{"formula": "BiTeBr (P3m1, ambient-pressure layered phase, BiTeI type, 300 K): approximate magnitude of shift rate of the E and A1 modes below 7.5 GPa", "source": "lab-measured", "value [cm-1/GPa]": 3}
{"formula": "NaAlSi3O8 (P-1, triclinic feldspar, 300 K): v22, four-membered ring mode, linear slope", "source": "lab-measured", "value [cm-1/GPa]": 4.2}
{"formula": "MgTiO3 (R-3, powder): Pressure slope of the Eg Raman mode at 397 cm-1 (O-Ti-O bend); the frequency rises on compression, linear fit to 31 GPa at room temperature", "source": "lab-measured", "value [cm-1/GPa]": 2.957}
{"formula": "LiNbO3 (R3c, ferroelectric): E(TO4), uniaxial compression along x, Z(YY)Z geometry; positive = hardening under compression", "source": "lab-measured", "value [cm-1/GPa]": 3.02}
{"formula": "HfS2 (P-3m1, 1T octahedral, 300 K): A1g, linear coefficient", "source": "lab-measured", "value [cm-1/GPa]": 4.36}
{"formula": "SiO2 (C2/c): Rise in wavenumber of coesite's strongest Raman mode (Ag, 519 cm-1, Si-O-Si symmetric stretch) per GPa of quasi-hydrostatic pressure, not biaxial strain; positive means the mode stiffens on compression (uncertainty 0.4)", "source": "lab-measured", "value [cm-1/GPa]": 3}
{"formula": "TiOCl (Pmmn, layered, buckled Ti-O bilayers, 300 K): initial linear decrease of optical charge gap, below 8 GPa (printed as magnitude of decrease)", "source": "lab-measured", "value [cm-1/GPa]": 240}
{"formula": "InN (P63mc, film, wurtzite, 300 K): A1(TO), zone centre, linear coefficient", "source": "lab-measured", "value [cm-1/GPa]": 5.3}
{"formula": "Ga2S3 (Cc, powder): Zero-pressure slope with hydrostatic pressure of the lowest Raman mode, A'(1) at 74 cm-1 (linear term of a quadratic fit; negative means it softens on compression)", "source": "lab-measured", "value [cm-1/GPa]": -0.5}
{"formula": "LuCrO3 (Pnma, powder): Pressure slope of the Raman frequency of the Ag(2) CrO6 octahedral rotation (tilt) mode of LuCrO3, the lower of its two Ag tilt modes, hydrostatic pressure up to about 20 GPa; positive means the mode stiffens on compression", "source": "lab-measured", "value [cm-1/GPa]": 1.85}
{"formula": "Be (P63/mmc, polycrystal, 295 K): Initial slope of the Raman-active E2g (zone-centre TO) phonon frequency of hcp Be with hydrostatic pressure at room temperature: the linear coefficient of the fit E = 459 + 2.806 P - 0.011 P^2 (E in cm-1, P in GPa) to data up to about 80 GPa; positive means the mode stiffens under compression; uncertainty 0.113", "source": "lab-measured", "value [cm-1/GPa]": 2.806}
{"formula": "BAs (F-43m): Rate at which the main (11B) zone-centre optical Raman peak of natural-isotope BAs, 697.7 cm-1 at ambient pressure, rises under hydrostatic pressure, measured up to about 20 GPa; positive means it stiffens", "source": "lab-measured", "value [cm-1/GPa]": 4.34}
{"formula": "As2S3 (P21/c, monoclinic alpha (orpiment), 300 K): Ag(10) mode at 291 cm-1", "source": "lab-measured", "value [cm-1/GPa]": -2.6}
{"formula": "ZrSiO4 (I41/a, polycrystal): Hydrostatic pressure slope of the reidite Eg SiO4 stretching Raman mode at 886.4 cm-1 (ambient), linear fit above 10 GPa at room temperature; positive means stiffening under compression", "source": "lab-measured", "value [cm-1/GPa]": 4.21}
{"formula": "Sb2Te3 (R-3m): Pressure coefficient dω/dP of the upper Eg Raman mode (110.9 cm-1) under hydrostatic pressure, linear fit from ambient pressure to about 3.5 GPa at room temperature; positive means the mode stiffens", "source": "lab-measured", "value [cm-1/GPa]": 3.6}
{"formula": "CaCrO4 (I41/amd, powder, 295 K): Average pressure coefficient of the Raman frequency of the symmetric Cr-O stretching mode (nu1) of zircon-type CaCrO4 under hydrostatic compression (not biaxial strain) from 0 to 4.3 GPa at room temperature; positive means the frequency rises with pressure", "source": "lab-measured", "value [cm-1/GPa]": 5.29}
{"formula": "CaCu3Ti4O12 (Im-3, ceramic, cubic complex perovskite): Ag(2) at 510 cm-1, linear fit 0-5.32 GPa", "source": "lab-measured", "value [cm-1/GPa]": 3.6}
{"formula": "Ni(HO)2 (P-3m1, powder): Slope with pressure, dω/dP, of the low-frequency Raman-active Eg lattice mode of β-Ni(OH)2, from a linear fit to diamond-anvil-cell data (compression on all sides, not biaxial strain); positive means the mode stiffens under compression; uncertainty ±2.44", "source": "lab-measured", "value [cm-1/GPa]": 4.76}
{"formula": "MgTiO3 (R-3, powder): Pressure slope of the Eg Raman mode at 641 cm-1 (Ti-O stretch); the frequency rises on compression, linear fit to 31 GPa at room temperature", "source": "lab-measured", "value [cm-1/GPa]": 4.345}
{"formula": "Zn(IO3)2 (P21, powder, monoclinic): A symmetric I-O stretch at 782 cm-1, zero-pressure slope", "source": "lab-measured", "value [cm-1/GPa]": -1.29}
{"formula": "Sb2S3 (Pnma, powder, 300 K): Linear coefficient, at zero pressure, of the 238 cm-1 B1g Raman mode's frequency under hydrostatic pressure (not uniaxial stress); positive means stiffening on compression", "source": "lab-measured", "value [cm-1/GPa]": 3.7}